AgInTe2
Forbidden gap: 0.96 eV

AgGaSe2
Forbidden gap: 1.8 eV

MgAgSb
Forbidden gap: 0.16 eV

AgInO2
Forbidden gap: 1.92 eV